Re₂B is a metal, with no bandgap.

For Re₂Y, the bandgap is zero.

For ReO₃, the bandgap is zero.

V₃Re is a metallic conductor, and has no bandgap.